The forbidden gap in ScV0.4P0.6O4 amounts to around 3.61 eV. The conduction band of Y₃Al₅O₁₂ lies approximately 6.5 eV above its valence band.